NdZnAsO exhibits a gap of approximately 1.9 eV. It takes 2.85 eV to lift an electron across the gap of Bi2O2(BO2(OH)). NiNb2O6 is a semiconductor whose gap is around 2.2 eV. The gap of La5Cu6.33O4S7 is about 2.0 eV.